Energy gap
- Hg3Te2Cl2: 2.63 eV
- InHg: 0 eV
- K2Hg6S7: 1.51 eV
- Li2HgSnSe4: 1.93 eV